Table 3. Energy gap of some solids
Material	Eg (eV)
PbSnS₂	1.05
LiLa₃SnS₇	2.4
Na₆Si₃S₈O	3.57
GeS₂	3.4
Ta₃PbS₆	0
Sn2SbS1.5Se0.5I3	1.55